## FeSi2 (Cmce, polycrystal): Approximate solid solubility limit of Mn in beta-FeSi2, as the greatest share of Fe sites taken by Mn in the beta phase of ingots annealed at 1113 K for 20 h (excess Mn goes to epsilon-FeSi)
Lab-measured results
value: 6.3 % of Fe sites

## Li3FeN2 (Ibam, powder): Approximate share of the Fe sites occupied by Li (Li-on-Fe antisites) in Li3FeN2 powder as made by solid-state reaction, against zero in the ideally ordered crystal; in the same sample about 4% of the Li sites hold Fe
Lab-measured results
value: 11 % of Fe sites